Measured properties

[experimental] CdI2 (P3m1): unit cell = a = 4.24 Å, c = 68.35 Å, 35.47 Å³ per atom